How wide is the band gap in KTaN₂? It's approximately 2.5 eV. For TaAgSe₂O₇, E_g = 3.55 eV. Ta₂Ge is a metal, with no band gap. Consider LaTa₃O₉, which has a band gap of 3.87 eV. Another example is K₃Ta₂S₁₁, with a band gap of 2.21 eV. The accepted value for the band gap of LiNb0.11Ta0.89O3 is around 4.01 eV.